The accepted value for the band gap of ThTeO is around 1.45 eV. The band gap is 4.9 eV in BaZr0.9999Bi0.0001O3, against 1.15 eV in Sr3.00N0.92O0.060Sb1.00. The band gap in ZnFe2O4 amounts to approximately 1.9 eV. The band gap is 4.3 eV in KGd(WO4)2, against 2.09 eV in ZnV2O6. NdGaO3 is a wide-gap material whose band gap is 3.8 eV. How wide is the band gap in KBiO3? It's 2.04 eV. CeNbO4 is a wide-gap material. Its band gap is around 3.25 eV. It takes 3.26 eV to lift an electron across the band gap of SbO2.